Measured properties

FeSi2 (Cmce, polycrystal): Approximate solid solubility limit of Mn in beta-FeSi2, as the greatest share of Fe sites taken by Mn in the beta phase of ingots annealed at 1113 K for 20 h (excess Mn goes to epsilon-FeSi) | measured | value 6.3 % of Fe sites